Band gap
- Na2CuSbS3: 1.8 eV
- antimony arsenide (SbAs): 0 eV